Laboratory data

compound, source, unit cell
"C2HCl5 (P21/c, 85 K)", experimental, b = 11.367 Å
TiCl2 (P-3m1), experimental, c = 5.88 Å
Co1.667Ni1.333Sn2S2 (R-3m), experimental, "a = 5.405 Å, c = 13.201 Å"
"AlPO4 (P3221, 298 K)", experimental, "a = 4.944 Å, c = 10.95 Å, 12.88 Å³ per atom"
"Yb9Zn4Bi9 (Pbam, 293 K)", experimental, "a = 12.57 Å, b = 22.028 Å, c = 4.64 Å, 29.20 Å³ per atom"
"NiC4O6N6H16 (P21/c, 150 K)", experimental, 9.07 Å³ per atom
"BaCdAsF (P4/nmm, powder)", experimental, c = 9.547 Å
"H13S2N3O8 (C2/c, 293 K)", experimental, 8.65 Å³ per atom
"TiS2 (P-3m1, powder, hexagonal layered)", experimental, "a = 3.408 Å, c = 5.699 Å"
Ru0.405Rh0.595 (P63/mmc), experimental, "a = 2.712 Å, c = 4.323 Å"
LiZnCoF6 (P42/mnm), experimental, "a = 4.624 Å, c = 9.166 Å"
YbNi2 (Fd-3m), experimental, "a = 7.099 Å, 14.91 Å³ per atom"
Cs(SbS2)2 (P-1), experimental, b = 6.743 Å
"TeH12C4Se2Cl4 (P21/c, 100 K)", experimental, 14.16 Å³ per atom
"C10H8CuN2O2S2 (P-1, 150 K)", experimental, 10.94 Å³ per atom
"Bi2Se3O10 (C2/c, 173 K)", experimental, 14.59 Å³ per atom